The forbidden gap of Ni3Sn4 is 0 eV, as it is metallic. Another example is cadmium metastannate, with a forbidden gap of 3.0 eV. For U2SnRh2, the forbidden gap is zero. Li2SnS3 (E_g = 2.38 eV) is a semiconductor. E_g(Li2SrSnS4) = 3.1 eV. Consider NaSnP, which has a forbidden gap of 0.95 eV.